Band gap
- Li2Mg2Ge2S6: 3.18 eV
- Cu2EuGeS4: 2.32 eV
- CuLa3GeS7: 2.57 eV
- BaGeOS2: 4.43 eV
- Cs2ZnGe3S8: 3.32 eV
- Cu2GeS0.6Se2.4: 1.07 eV
- ZnGa2GeN4: 3.02 eV
- Hg2GeSe4: 1.17 eV
- Ba3GeO: 0.58 eV
- YbCu2Ge2: 0 eV